Sulfur's bandgap is approximately 2.6 eV. Cu₂PbSiS₄ is a semiconductor. Its bandgap is 1.69 eV. Ag1.5Cu1.5PS4 possesses a bandgap of around 2.37 eV. What is the bandgap of cerium monosulfide? It has none, as it is a metal. K₂ZnS₂ is characterized by a bandgap of around 3.9 eV. How wide is the bandgap in lead hexathiohypodiphosphate? It's 2.57 eV. For bismuth(III) sulfide (Bi₂S₃), E_g = 1.3 eV. With a bandgap of around 2.77 eV, BaHgSnS₄ is a semiconductor. HgBi₂S₄ (E_g = 1.41 eV) is a semiconductor. The conduction band of Cu₃PS₃Se lies around 2.06 eV above its valence band.